Values from experiment

compound & method & unit cell \\
\hline
CuFe0.9486Mn0.0514O2 (R-3m, 3-layer polytype) & experiment & a = 3.034 Å, c = 17.135 Å \\
Ca4Al6SO16 (Pcc2, 298 K) & experiment & a = 13.035 Å, b = 13.036 Å, c = 9.168 Å, 14.42 Å³ per atom \\
LaCuSO (P4/nmm, polycrystal) & experiment & a = 3.999 Å, c = 8.522 Å \\
KDyH2C2SO9 (P21/c, 273 K) & experiment & 12.27 Å³ per atom \\
LiCa2Si3 (Pnnm) & experiment & a = 10.5 Å, b = 11.24 Å, c = 4.39 Å, 21.59 Å³ per atom \\
RbP5Pb2O15 (Pc, 296 K) & experiment & 14.37 Å³ per atom \\
Sc2S3O12 (R-3c) & experiment & a = 8.707 Å, c = 22.47 Å, 14.46 Å³ per atom \\
RbSb2F7 (P21/c) & experiment & 18.00 Å³ per atom \\